For BaFe2S3, $E_g$ = 0.16 eV. FeCr2O4 has a bandgap of 2.5 eV.